Pb₂Ti₄O₉F₂ is a semiconductor. Its band gap is about 3.0 eV. Take the band gap of Pb₄SeBr₆ to be 1.6 eV. Tl₄PbI₆'s band gap is about 2.35 eV. Lead selenate (PbSeO₄) has a band gap of approximately 4.3 eV. For Pb0.97Ge0.03Se, the band gap is around 0.25 eV. For lead telluride, E_g = 0.31 eV. PbSe0.5Te0.5 is characterized by a band gap of 0.3 eV. CsPbBrCl₂ has a 2.88 eV band gap. PbGa₄S₇ has a 3.08 eV band gap. Another example is AgPbBiTe₃, with a band gap of approximately 0.28 eV.